For BaTi(PO4)2, the energy gap is about 3.8 eV. For Eu3In2P4, the energy gap is approximately 0.5 eV. WP is metallic, so its energy gap is 0 eV. LaNi2P2 is a metallic conductor, and has no energy gap. SmFe4P12 has no energy gap: it is a metal. CuBi(PSe3)2 is characterized by an energy gap of 1.2 eV.